Some typical values of the gap are 0 eV for V3PN, 3.21 eV for Ti0.995V0.005O2, 0 eV for V3Si, 2.0 eV for Te2V2O9, 0 eV for Ga5V2, 0 eV for V3B2, 3.94 eV for ScV0.3P0.7O4, 2.61 eV for TmV2BiO8, 2.66 eV for Sr4V2(Se2O7)3 and 0 eV for V3Sb2.